| Crystal | $E_g$ (eV) |
|---|---|
| KBe₂BO₃F₂ | 8.43 |
| CsVO₃ | 3.1 |
| Cu₃LiSn₂O₆ | 2.2 |
| Tl₂O₃ | 1.4 |
| Lu0.5Ho0.5VO4 | 3.68 |
| ZnV₂O₆ | 2.09 |
| BaO | 4.0 |
| AgLu(MoO₄)₂ | 3.08 |
| InOOH | 3.7 |
| BaPb0.75Bi0.25O3 | 0 |